Values from experiment

Lu2O3 (Ia-3, 298 K) by measurement -> standard entropy 110 J/(mol K)
U3Si (I4/mcm, 298.15 K) by measurement -> standard entropy 174 J/(mol K)